The band gap is 0 eV for NbB2, 2.44 eV for Cu3NbS3.4Se0.6, 0 eV for Nb2P5, 0 eV for Nb3Al2N, 0 eV for Nb4N3 and 1.97 eV for Nb0.78Ta0.22CuO3.